LaPd2Si2 is metallic, so its energy gap is 0 eV. For dizirconium silicide (Zr2Si), the energy gap is zero. The valence and conduction bands of Ag2PbSiS4 are separated by about 1.87 eV. Barium disilicide (BaSi2) has a 1.3 eV energy gap. Ba0.928Ca0.072Si2 is a semiconductor. Its energy gap is 1.17 eV. E_g(Y4S3(Si2O7)) = 3.6 eV. Tm2Fe3Si5 is a metal (E_g = 0 eV). Ce5Si3 is a metallic conductor, and has no energy gap. Silicon is known to have an energy gap of about 1.12 eV. Ditantalum silicide is a metallic conductor, and has no energy gap.